Experimental results

| composition | refractive index, measured |
|---|---|
| BaF2 (Fm-3m, at 2576.6 nm, fluorite) | 1.5 |
| AgCl (Fm-3m, at 589.3 nm) | 2.1 |
| Al2O3 (R-3c, film, in the basal plane) | 1.7 |
| Mg0.16Zn0.84O (P63mc, in the basal plane) | 1.8 |
| BaSi2O5 (Pnma, at 589 nm, least principal value) | 1.6 |
| Pb0.591Cd0.277Sr0.132F2 (Fm-3m, at 632.8 nm, 293 K) | 1.7 |
| Sr0.415Ca0.585SiO3 (C2/c, at 589 nm, least principal value) | 1.6 |
| GaS (P63/mmc, at 1000 nm, beta, hexagonal layered, in the basal plane, 300 K) | 2.6 |
| PbWO4 (P21/c, at 589 nm, greatest principal value) | 2.3 |
| MgTa2O6 (P42/mnm, along c) | 2.2 |
| MgSiO3 (Pbca, powder, at 589 nm, middle principal value) | 1.7 |
| NaF (Fm-3m, at 589 nm) | 1.3 |
| Rb2Mg2Cr3O12 (P213, powder, at 589 nm) | 1.9 |
| KTa0.75Nb0.25O3 (Pm-3m, at 633 nm) | 2.3 |
| NH5CO3 (Pccn, powder, at 589 nm, least principal value) | 1.4 |
| AlPO4 (P3221, for light of 2,000 nm polarised along c, by minimum deviation in a prism, on a single crystal) | 1.5 |